Experimental results

Al2SiO5 (Pnnm): Zero-pressure density of kyanite III, the monoclinic high-pressure polymorph of Al2SiO5, made from kyanite above about 17 GPa at over 2300-2500 K. It is the absolute density of the new phase, not a difference from andalusite (Pnnm); triclinic kyanite has 3.666 g/cm3 by measurement -> value 3.982 g/cm3
TiO2 (Pbca): Density of TiO2 in the rutile structure (the density itself, not a difference), higher than the 4.12 g/cm3 of brookite (Pbca) by measurement -> value 4.27 g/cm3
LiAlO2 (P41212): Experimental crystal density of LiAlO2 after the change from P41212 (gamma) to I41/amd (delta), recovered to ambient pressure; it rises to this value from 2.615 g/cm3 in the gamma phase by measurement -> value 3.51 g/cm3